Nb₂Sn₂O₇ has a 2.3 eV band gap. Nb₃Ga is a metallic conductor, and has no band gap. Nb₄AlC₃ is a metallic conductor, and has no band gap. Take the band gap of Pb₂Nb₂Se₄O₁₅ to be 3.15 eV.